For KCdCO3F, the band gap is around 5.11 eV.

Consider C7H8N2O2, which has a band gap of around 2.49 eV.

The accepted value for the band gap of C4H10N2O4 is 5.1 eV.

What is the band gap of niobium tin carbide (Nb2SnC)? It has none, as it is a metal.

C26H16's band gap is approximately 1.4 eV.

E_g(Rb2PdC2) = 2.77 eV.